Values from experiment

## Ca3FeRhO6 (R-3c, of the Fe moments, by magnetic susceptibility, on a polycrystal, for Fe)
Measured results
magnetic order: antiferromagnetic

## CuF2(H2O)2(C4H4N2) (P21/c, monoclinic, ambient-pressure phase, 0.3 K)
Measured results
magnetic order: antiferromagnetic

## EuPd2 (Fd-3m, by magnetisation measurements, on a single crystal, at low temperature)
Measured results
magnetic order: ferromagnetic

## GdIn3 (Pm-3m, cubic)
Measured results
magnetic order: antiferromagnetic

## MnInPd2 (Fm-3m, with ferromagnetic (111) planes that alternate in direction, by neutron diffraction, on a chemically ordered alloy, at low temperature)
Measured results
magnetic order: antiferromagnetic

## Mn2SiO4 (Pnma, powder, olivine)
Measured results
magnetic order: antiferromagnetic

## LuGa5Co (P4/mmm, on a single crystal)
Measured results
magnetic order: none

## NiSi2Tm (Cmcm, of the Tm moments, by magnetic measurements, on a polycrystal, at low temperature, for Tm)
Measured results
magnetic order: antiferromagnetic

## DySiPt (Pnma, at low temperature)
Measured results
magnetic order: antiferromagnetic

## Zr0.7Nb0.3Fe2 (Fd-3m, cubic MgCu2-type Laves, 10 K)
Measured results
magnetic order: ferromagnetic

## ThCo5 (P6/mmm, by polarised neutrons)
Measured results
magnetic order: ferromagnetic

## SmTe3 (Cmcm, from magnetic susceptibility and heat capacity, on a single crystal)
Measured results
magnetic order: antiferromagnetic